Consider SmInO3, which has a band gap of 4.12 eV.

For Sr2Ni0.6Zn0.4TeO6, the band gap is 3.8 eV.